Pb2WO5 (C2/m, 297 K) | measured | unit cell a = 14.213 Å, b = 5.801 Å, c = 7.348 Å
SnP3 (R-3m) | measured | unit cell a = 7.378 Å, c = 10.512 Å, 20.65 Å³ per atom
Ni0.93Sb0.07 (Fm-3m) | measured | unit cell a = 3.587 Å
CuH8C5NClO2F2 (P21/c, 10 K) | measured | unit cell 10.57 Å³ per atom
C5HF2 (P21/c, 180 K) | measured | unit cell 12.46 Å³ per atom
PBr2N (Pnma) | measured | unit cell a = 14.463 Å, b = 13.41 Å, c = 6.601 Å, 26.67 Å³ per atom
MgB1.826C0.174 (P6/mmm) | measured | unit cell a = 3.057 Å, c = 3.52 Å
Sc2UMo12O68 (P-1) | measured | unit cell 17.11 Å³ per atom
ZnHg(SCN)4 (I-4) | measured | unit cell a = 11.032 Å, c = 4.429 Å
YbCr(BO3)2 (R-3, powder, dolomite-type, hexagonal setting, 300 K) | measured | unit cell a = 4.747 Å, c = 15.406 Å
H12PdC4N2O10 (P21/c, 298 K) | measured | unit cell 9.69 Å³ per atom
LaNiSb (P63/mmc, powder) | measured | unit cell a = 4.406 Å, c = 8.396 Å